Reported measurements

| composition | unit cell, measured |
|---|---|
| H5C6NO3 (P21/c, 90 K) | 9.22 Å³ per atom |
| Ca3Mn2O7 (Cmc21, ceramic, Ruddlesden-Popper n=2, polar orthorhombic A2_1am, A2_1am setting, 207 K) | a = 5.242 Å, b = 5.24 Å, c = 19.354 Å |
| K2UTe3 (C2/m) | 37.38 Å³ per atom |
| GdAl20Cr2 (Fd-3m, 293 K) | a = 14.46 Å, 16.43 Å³ per atom |
| SiO2 (C2/m) | 20.74 Å³ per atom |
| Sb2S3 (Pnma) | a = 11.282 Å, b = 3.83 Å, c = 11.225 Å, 24.25 Å³ per atom |
| LaLiGe2 (Pnma, 200 K) | a = 7.84 Å |
| H15C6NO2 (P-1) | 8.81 Å³ per atom |
| C22H14 (P-1, 90 K) | a = 6.239 Å, b = 7.636 Å, c = 14.33 Å |
| C10H11BrNO (P-1, 113 K) | 10.10 Å³ per atom |
| Si (Fd-3m, 298 K) | a = 5.431 Å, 20.02 Å³ per atom |
| BaNa2Ti2Si4O14 (Ima2) | a = 10.4 Å, b = 13.85 Å, c = 8.1 Å, 12.68 Å³ per atom |
| Fe2O3 (R-3c, powder) | a = 5.026 Å, c = 13.733 Å |
| Ag2Ge2O5 (P21/c) | 12.50 Å³ per atom |
| YRh (Pm-3m) | a = 3.407 Å, 19.77 Å³ per atom |
| Cu0.58In0.12Sn0.30 (P63/mmc, hexagonal eta, NiAs/Ni2In-type, 300 K) | a = 4.237 Å, c = 5.133 Å |
| LaZnB5O10 (P21/c, 295 K) | 9.43 Å³ per atom |
| K5In3F14 (P4/mnc, 113 K) | a = 7.91 Å, c = 11.883 Å, 16.90 Å³ per atom |
| C10H26IKN2O6 (P-1, 293 K) | 9.58 Å³ per atom |
| Bi2Te2Se (R-3m, powder, rhombohedral tetradymite-type, hexagonal setting) | c = 29.94 Å |
| H3C4S2BrO3 (Pccn, 298 K) | a = 13.763 Å, b = 14.454 Å, c = 7.702 Å, 14.73 Å³ per atom |
| Ba8Al9.31Si36.69 (Pm-3n, powder, type I clathrate) | a = 10.51 Å |
| RuSb2 (Pnnm) | a = 5.951 Å, b = 6.674 Å, c = 3.179 Å |
| NiSb0.8As0.2S (P213) | a = 5.899 Å |